The band gap in Na₂CuSbS₃ amounts to 1.8 eV.

The accepted value for the band gap of CuLa₃GeSe₇ is 2.0 eV.

Cu₂MnGeS₄ is a semiconductor whose band gap is 2.21 eV.

The valence and conduction bands of Cu₃HoS₃ are separated by about 1.65 eV.

NdCuO₂ is a wide-gap material whose band gap is about 3.14 eV.

The valence and conduction bands of Cu₂GeSe₃ are separated by around 0.78 eV.